Cs₂NaBiCl₆ is a wide-gap material whose bandgap is around 3.42 eV. CsAgCl₂ has a 4.17 eV bandgap.